K3Ta3B2O12 (Eg = 4.0 eV) is a wide-gap material. What is the bandgap of OsTa? It has none, as it is a metal. Tantalum dioxide fluoride has a 4.1 eV bandgap. The bandgap of Ta3Si is 0 eV, as it is metallic. Zinc tantalate (ZnTa2O6) is a wide-gap material. Its bandgap is 4.36 eV. Eg(calcium tantalum oxynitride) = 2.4 eV. With a bandgap of 1.92 eV, RbTaGeS5 is a semiconductor. Ta0.5Hf0.5N0.5O1.5 exhibits a bandgap of around 2.27 eV. What is the bandgap of MnTa3S6? It has none, as it is a metal. TaAl has a bandgap of 0 eV. It is a metal.